Bandgap
- Ba2ThS6: 2.46 eV
- OsSbS: 1.2 eV
- RuAsS: 1.2 eV
- BiAgOS: 1.5 eV